Going from Ti₃N₄ to Sr0.97La0.03TiO3, the band gap rises from 0.93 eV to 3.12 eV. For Ti₃SiC₂, the band gap is zero. The accepted value for the band gap of Ti0.96Cu0.04O2 is around 3.06 eV. The band gap of Ti₃GeC₂ is 0 eV, as it is metallic. Sr0.93La0.07TiO3 is a wide-gap material. Its band gap is about 3.15 eV. Ti has no band gap: it is a metal. Cs2Sn0.5Ti0.5Br6 is known to have a band gap of 1.82 eV. For TiS₃, Eg = 1.07 eV. Y0.667Cu3Ti4O12 is a semiconductor whose band gap is 1.8 eV.